{"formula": "Li2CO3 (C2/c, 298.15 K)", "source": "measured", "standard entropy [J/(mol K)]": 90.42}
{"formula": "CaSiO3 (P-1, 298.15 K)", "source": "measured", "standard entropy [J/(mol K)]": 81.7}
{"formula": "RhO2 (P42/mnm, 298.15 K)", "source": "measured", "standard entropy [J/(mol K)]": 45.12}
{"formula": "SrCO3 (Pnma, 298.15 K)", "source": "measured", "standard entropy [J/(mol K)]": 97.1}
{"formula": "TlIO3 (R3m, 298.15 K)", "source": "measured", "standard entropy [J/(mol K)]": 176.6}
{"formula": "Yb (Fm-3m, 298.15 K)", "source": "measured", "standard entropy [J/(mol K)]": 59.9}
{"formula": "MnWO4 (P2/c, 298.15 K)", "source": "measured", "standard entropy [J/(mol K)]": 132.5}
{"formula": "SrMoO4 (I41/a, 298.15 K)", "source": "measured", "standard entropy [J/(mol K)]": 136.4}
{"formula": "BiS0.4Se0.6I (Pnma, 298 K)", "source": "measured", "standard entropy [J/(mol K)]": 158.9}
{"formula": "KHF2 (I4/mcm, 298.15 K)", "source": "measured", "standard entropy [J/(mol K)]": 104.3}
{"formula": "CrCl3 (C2/m, 298.15 K)", "source": "measured", "standard entropy [J/(mol K)]": 122.9}
{"formula": "Cu2Cl2O (Fddd, 298 K)", "source": "measured", "standard entropy [J/(mol K)]": 154.3}